When EuNbO3 (Imma, of the Eu moments, for Eu) is measured, the magnetic order is ferromagnetic.
When K2FeH2Cl5O (Pnma, by neutron scattering) is measured, the magnetic order is antiferromagnetic.
When InMgTm (P-62m, by magnetic susceptibility, at low temperature) is measured, the magnetic order is antiferromagnetic.
Researchers measured Cs2ReCl6 (Fm-3m, from the magnetic susceptibility, on a polycrystal, at low temperature) and found that its magnetic order is antiferromagnetic.
When ErGa2 (P6/mmm, at low temperature) is measured, the magnetic order is antiferromagnetic.
Researchers measured TbScGe (I4/mmm, by magnetisation and specific heat, on a polycrystal) and found that its magnetic order is ferromagnetic.
When Er4InNi2Ge4 (C2/m, of the Er moments, for Er) is measured, the magnetic order is antiferromagnetic.
Researchers measured EuAuIn (Pnma, at 5 K, by magnetisation measurements) and found that its magnetic order is antiferromagnetic.